Yttrium is a metal (Eg = 0 eV).

Yttrium oxyfluoride (YOF) possesses a band gap of 7.2 eV.

CsCdYSe3 has a 2.54 eV band gap.

BaY2NiO5 is a semiconductor whose band gap is approximately 2.3 eV.

YFe4P12 has no band gap: it is a metal.

CuY is a metal, with no band gap.